Experimental results

- YNi2B2C (I4/mmm): Fall in the superconducting transition temperature of YNi2B2C per atomic percent of Mn substituted for Ni (positive means that Tc falls): value (measured) 0.7 K per at.% Mn